Q: What Vickers hardness has been measured for NaAl(SiO3)2 (C2/c, polycrystal)?
A: 13.3 GPa.

Task: give the experimental result for GeTe (R3m).
Answer: Vickers hardness 1.31 GPa

Task: give the experimental result for FeCO3 (R-3c, load 0.98 N).
Answer: Vickers hardness 3.43 GPa

Q: What Vickers hardness has been measured for TiO2 (P42/mnm, load 0.98 N)?
A: 8.77 GPa.

Q: What Vickers hardness has been measured for Pt (Fm-3m, polycrystal, load 9.807 N)?
A: 0.49 GPa.

Task: give the experimental result for Co0.96Fe0.015Ni0.029SbS0.996 (Pbca, load 0.147 N).
Answer: Vickers hardness 9.89 GPa

Q: What Vickers hardness has been measured for Cu0.05As1.9Te2.9 (C2/m, load 0.15 N)?
A: 1.85 GPa.

Task: give the experimental result for B4C (R-3m).
Answer: Vickers hardness 30 GPa

Task: give the experimental result for ErRh3B (Pm-3m, polycrystal).
Answer: Vickers hardness 8.6 GPa

Task: give the experimental result for HgSe (F-43m).
Answer: Vickers hardness 0.363 GPa

Q: What Vickers hardness has been measured for Pt0.68Pd0.32 (Fm-3m, load 9.81 N)?
A: 0.775 GPa.

Q: What Vickers hardness has been measured for CuBi2O4 (P4/ncc, load 0.245 N)?
A: 2.86 GPa.

Task: give the experimental result for Zn (P63/mmc, polycrystal).
Answer: Vickers hardness 0.294 GPa

Task: give the experimental result for Ir (Fm-3m).
Answer: Vickers hardness 2.02 GPa

Q: What Vickers hardness has been measured for Ag1.99Cu0.01Zn0.88Fe0.12SnS4 (I-4, load 0.245 N)?
A: 2.14 GPa.

Q: What Vickers hardness has been measured for TiAu4 (I4/m, polycrystal, load 2.94 N)?
A: 1.71 GPa.